BGGS (BaGa2GeS6) is a wide-gap material. Its band gap is approximately 3.26 eV.

With a band gap of around 3.64 eV, BaNbO(IO3)5 is a wide-gap material.

What is the band gap of BaLa2ZnO5? It is 4.7 eV.

The band gap of BaCo2Al9 is 0 eV, as it is metallic.

The band gap in Ba3SiO amounts to about 0.62 eV.

With a band gap of approximately 4.43 eV, barium molybdate(VI) (BaMoO4) is a wide-gap material.

Barium metal (Ba) has a band gap of 0 eV. It is a metal.

Ba2Ti2Fe2As4O has no band gap: it is a metal.

For BaZr0.9999Bi0.0001O3, the band gap is approximately 4.9 eV.

The valence and conduction bands of Ba2TeO are separated by around 2.93 eV.